Bandgap
- calcium gadolinium aluminate: 4.5 eV
- FeZnMo3O8: 1.2 eV
- Cu6Si6O18: 3.52 eV
- silver(I) molybdate (Ag2MoO4): 3.38 eV
- gadolinium niobate: 4.93 eV
- Bi2ZnOB2O6: 3.03 eV